{"formula": "CaB2H16C4O (P21/c, 150 K)", "source": "experimental", "unit cell": "8.72 Å³ per atom"}